InTe exhibits a band gap of 0.22 eV.

The band gap in Sb2Te3 amounts to about 0.3 eV.

Bi0.3Sb1.7Te3 has a band gap of around 0.2 eV.

CuTe2I possesses a band gap of approximately 1.2 eV.

Cd0.9482Zn0.0518Te's band gap is around 1.54 eV.

Zn3Ga2Te6 is a semiconductor. Its band gap is 1.53 eV.

For ZnCd4Te5, the band gap is about 1.64 eV.

Take the band gap of SbTeI to be 1.28 eV.

PbSe0.5Te0.5 is a narrow-gap material whose band gap is 0.3 eV.

The band gap in Li2GeTeO6 amounts to 4.65 eV.